| Compound | Energy gap (eV) |
|---|---|
| Tl3NbS4 | 2.58 |
| Tl3SbS3 | 1.8 |
| La5Ti2AgS5O7 | 2.2 |
| NaSnAsS4 | 2.17 |